Table 2. Bandgap of some solids
Material	$E_g$ (eV)
BiGaTeO6	3.49
GaTe0.65Se0.35	1.8